Values from experiment

- GaPO4 (P3121): Lattice constant c of quartz-type GaPO4 compressed to 6.80(7) GPa (c shrinks under pressure while c/a rises; a is 4.6421 Å at this pressure): value (lab-measured) 10.802 Å
- MgO (Fm-3m, powder, 295 K): Pd-O nearest-neighbour distance around Pd (as Pd4+) dissolved on Mg sites in MgO, 0.2 wt% Pd from Pd nanoparticles heated in air at 1073 K; shorter than the host's Mg-O distance of 2.11 Å: value (lab-measured) 2.04 Å